Eu2ZnGe2S6O is a semiconductor. Its band gap is 2.35 eV.

It takes 5.79 eV to lift an electron across the band gap of RbZn2BBr2O3.

CsMg0.25W1.75O6 has a 3.5 eV band gap.

$E_g$(Ca6SiGeO2) = 0.84 eV.